Measured properties

- RbFeH4Cl3O2 (Pcca): unit cell (lab-measured) a = 8.876 Å, b = 6.872 Å, c = 11.181 Å, 15.50 Å³ per atom
- Mg2CuV2O8 (P21/c): unit cell (lab-measured) b = 8.19 Å
- Ba0.94Ca0.06TiO3 (P4mm, 295 K): unit cell (lab-measured) a = 3.993 Å, c = 4.028 Å
- LaVO3 (Pnma): unit cell (lab-measured) a = 5.558 Å, b = 7.834 Å, c = 5.549 Å, 12.08 Å³ per atom
- Hf2SnC (P63/mmc): unit cell (lab-measured) a = 3.32 Å, c = 14.388 Å
- C8H6BrCl3O (P-1, 293 K): unit cell (lab-measured) 13.93 Å³ per atom
- CuSO4 (Pnma, 100 K): unit cell (lab-measured) a = 8.396 Å, b = 6.676 Å, c = 4.827 Å
- Mo0.809Zr0.034B2 (P6/mmm): unit cell (lab-measured) a = 3.044 Å, c = 3.161 Å
- C3H7O2N (P212121, 23 K): unit cell (lab-measured) a = 5.789 Å, b = 5.939 Å, c = 12.252 Å, 8.10 Å³ per atom
- SmAu4Cd2 (I4/mmm, powder): unit cell (lab-measured) a = 7.107 Å
- Te3As2SO2F12 (P-1): unit cell (lab-measured) 17.68 Å³ per atom
- NaErS2 (R-3m, powder): unit cell (lab-measured) a = 3.939 Å